Measured properties

EuZn2Si2 (I4/mmm) was studied experimentally, and its unit cell equals a = 4.261 Å, c = 10.396 Å.
As measured, NdRhIn2 (Cmcm, polycrystal) is found to have a unit cell of a = 4.425 Å.
YIn3 (Pm-3m) was studied experimentally, and its unit cell equals a = 4.592 Å.
Ta3N5 (Cmcm, film, 59 nm) was studied experimentally, and its unit cell equals a = 3.88 Å, b = 10.17 Å.
BaTiO3 (P4mm) was studied experimentally, and its unit cell equals a = 4 Å, c = 4.018 Å, 12.86 Å³ per atom.
As measured, Ca9B2C4Cl8 (Cmcm) is found to have a unit cell of a = 11.629 Å, b = 13.416 Å, c = 12.086 Å, 20.50 Å³ per atom.
RbBe2B3O7 (Pmn21, 293 K) was studied experimentally, and its unit cell equals a = 7.687 Å, b = 17.724 Å, c = 4.393 Å, 11.51 Å³ per atom.
DyAgPb (P63/mmc) was studied experimentally, and its unit cell equals a = 4.744 Å, c = 7.415 Å.
As measured, GaAgSe2 (I-42d, powder) is found to have a unit cell of a = 5.989 Å.
As measured, La2CuIrO6 (P-1, powder, triclinic double perovskite, 300 K) is found to have a unit cell of a = 5.8 Å, b = 7.728 Å, c = 5.602 Å.
Zn0.75Mn0.25In2Se4 (I-42m) was studied experimentally, and its unit cell equals a = 5.736 Å, c = 11.517 Å.
As measured, EuSi2 (I41/amd) is found to have a unit cell of a = 4.297 Å, c = 13.704 Å.
Li5Ti6FeO16 (P4332) was studied experimentally, and its unit cell equals a = 8.355 Å.
Ag6.868Pd5.132 (Fm-3m) was studied experimentally, and its unit cell equals a = 3.997 Å.
AlH3 (Pnnm, powder) was studied experimentally, and its unit cell equals a = 5.381 Å, b = 7.356 Å, c = 5.775 Å.
BaCoP2O7 (P-1) was studied experimentally, and its unit cell equals b = 7.117 Å.
BaSnO3 (Pm-3m, film, 19 nm) was studied experimentally, and its unit cell equals a = 4.135 Å.
C5S3N5Cl (P21/c, 293 K) was studied experimentally, and its unit cell equals 16.60 Å³ per atom.
K2TeH10N2O14 (P21/c) was studied experimentally, and its unit cell equals 11.25 Å³ per atom.
HfFe2 (Fd-3m) was studied experimentally, and its unit cell equals a = 7.02 Å.
As measured, CuH12Au2C8S2N4O2 (C2/c, 293 K) is found to have a unit cell of 14.14 Å³ per atom.
As measured, Na5FeO4 (Pbca) is found to have a unit cell of a = 5.974 Å, b = 18.082 Å, c = 10.334 Å, 13.95 Å³ per atom.
BaZnF4 (Cmc21, 100 K) was studied experimentally, and its unit cell equals a = 4.191 Å, b = 14.528 Å, c = 5.837 Å, 14.81 Å³ per atom.
As measured, CaTi4Pd3O12 (Im-3, 300 K) is found to have a unit cell of a = 7.498 Å, 10.54 Å³ per atom.
C12H8FeN2 (P21/m, 120 K) was studied experimentally, and its unit cell equals 10.34 Å³ per atom.
As measured, C3H9P2O8N2S (P-1, 150 K) is found to have a unit cell of 9.92 Å³ per atom.
BiFe0.9Cu0.1O3 (R3c, nanostructure) was studied experimentally, and its unit cell equals a = 5.592 Å, c = 13.84 Å.
As measured, Mn3CoSi0.5Ge0.5 (P213, 10 K) is found to have a unit cell of a = 6.304 Å.
Fe2NiGa (F-43m, inverse Heusler, Hg2CuTi type) was studied experimentally, and its unit cell equals a = 5.776 Å.
ThSiO4 (I41/amd, powder) was studied experimentally, and its unit cell equals c = 6.327 Å.
As measured, TaCu3Te4 (P-43m, powder) is found to have a unit cell of a = 5.928 Å.
YSe (Fm-3m) was studied experimentally, and its unit cell equals a = 5.711 Å.